The forbidden gap of zinc molybdenum oxide (ZnMoO4) is around 3.22 eV.

Consider Ca3Cu2O4Cl2, which has a forbidden gap of approximately 1.4 eV.

Going from Ca2FeClO3 to yttrium orthoniobate, the forbidden gap rises from 2.19 eV to 4.4 eV.